Measured properties

LiScSiO4 (Pnma, olivine, Pbnm setting) by measurement -> unit cell a = 4.821 Å, b = 10.444 Å, c = 5.973 Å
Ca2GaTaO6 (P21/c, powder) by measurement -> unit cell a = 5.432 Å, b = 5.51 Å
CuH9C4SCl (P21/c, 151 K) by measurement -> unit cell 9.75 Å³ per atom
Ti0.9824La0.0176O2 (I41/amd, nanostructure) by measurement -> unit cell a = 3.788 Å, c = 9.482 Å
C8H12Cl4FeN6 (P-1, 150 K) by measurement -> unit cell 10.74 Å³ per atom
BaHBr (P4/nmm) by measurement -> unit cell a = 4.532 Å, c = 7.39 Å, 25.30 Å³ per atom
LaHTe (P-6m2) by measurement -> unit cell c = 4.391 Å
Sr5Co4O12 (P3c1, powder) by measurement -> unit cell a = 9.4 Å, c = 20.2 Å
InCuSe2 (I-42d, film) by measurement -> unit cell a = 5.76 Å, c = 11.57 Å
Sr2V2O7 (P41) by measurement -> unit cell a = 7.055 Å, c = 25.64 Å, 14.50 Å³ per atom
UGa2 (P6/mmm) by measurement -> unit cell a = 4.213 Å, c = 4.012 Å
Cu3Ag5P4HO16 (C2/c, 293 K) by measurement -> unit cell 11.91 Å³ per atom